It takes around 2.5 eV to lift an electron across the band gap of Cs2Tl2Cl6. How wide is the band gap in CsMoO3(IO3)? It's 3.1 eV. CsF possesses a band gap of about 9.9 eV. CsPb2Cl1.77Br3.23 is characterized by a band gap of 3.91 eV.